Table 7. Band-gap energy of some solids
Material	$E_g$ (eV)
NaB3P2S10	3.42
indium phosphide	1.35
RbPbPSe4	2.07
LaCd3P3	0.73